By experiment, one obtains for V3Si (Pm-3n, 77 K) an elastic constant C12 of 151 GPa.
Measurements on Se (P3221, at room temperature, on a single crystal) yield an elastic constant C12 of 6.6 GPa.
By experiment, one obtains for AuZn (Pm-3m) an elastic constant C12 of 133.9 GPa.
Measurements on Ca0.96Na0.02Mg0.93Fe0.03Cr0.02Si2O6 (C2/c, 298 K) yield an elastic constant C12 of 78.8 GPa.
Measurements on GaS (P63/mmc) yield an elastic constant C12 of 33.4 GPa.
Measurements on Fe80.49Ga19.5N0.01 (Im-3m) yield an elastic constant C12 of 137.7 GPa.
Measurements on Ni (Fm-3m, 303 K) yield an elastic constant C12 of 143.2 GPa.
By experiment, one obtains for WSi2 (I4/mmm) an elastic constant C12 of 121.7 GPa.
By experiment, one obtains for W (Im-3m, 300 K) an elastic constant C12 of 204.4 GPa.
By experiment, one obtains for NaClO3 (P213, 298 K) an elastic constant C12 of 13.89 GPa.
Measurements on Mn0.98Mg0.01Ca0.01CO3 (R-3c) yield an elastic constant C12 of 93.4 GPa.
By experiment, one obtains for Pt (Fm-3m, 0 K) an elastic constant C12 of 254 GPa.
Measurements on BaF2 (Fm-3m, 300 K) yield an elastic constant C12 of 40.02 GPa.
By experiment, one obtains for Mg (P63/mmc, 300 K) an elastic constant C12 of 25.9 GPa.
By experiment, one obtains for MgAg (Pm-3m, 300 K) an elastic constant C12 of 56.35 GPa.
Measurements on CsCdF3 (Pm-3m) yield an elastic constant C12 of 40.5 GPa.